For BaTa₂O₆, the bandgap is approximately 4.1 eV.

Ba₂YTaO₆ is a wide-gap material whose bandgap is about 4.6 eV.

TaSSe has no bandgap: it is a metal.

TaGe0.5Si1.5 is a metal, with no bandgap.

GeTa₃ is a metal (E_g = 0 eV).

Consider LiNb0.75Ta0.25O3, which has a bandgap of approximately 4.1 eV.

Ta₂Al is a metal, with no bandgap.

TaSb₂ is a metal (E_g = 0 eV).

Ta₂Si has no bandgap: it is a metal.

SbTa₃ is a metallic conductor, and has no bandgap.